Ca3Ir4Ge4 has no band gap: it is a metal.

Consider Cu0.65Ga0.615Ge0.375S2, which has a band gap of 2.36 eV.

SrPd2Ge2 is metallic, so its band gap is 0 eV.

With a band gap of 1.8 eV, CdGeP2 is a semiconductor.

For Nb5Ge3, the band gap is zero.

Take the band gap of Tl4GeS4 to be around 2.1 eV.